Another example is LiYF4, with a band gap of about 10.3 eV.

Ba2YTaO6 possesses a band gap of 4.6 eV.

YTiO3 has a 1.0 eV band gap.

Y0.667Cu3Ti4O12 is characterized by a band gap of 1.8 eV.

How wide is the band gap in YPdBi? It's around 0.1 eV.

Y5Si3 has no band gap: it is a metal.

YAl2Si2 is a metal, with no band gap.

The accepted value for the band gap of YVO3 is 1.7 eV.

Y has no band gap: it is a metal.

YFeO3 (Eg = 2.6 eV) is a semiconductor.